LiNb0.55Ta0.45O3
Band gap: 3.97 eV

Cu2V2O7
Band gap: 2.2 eV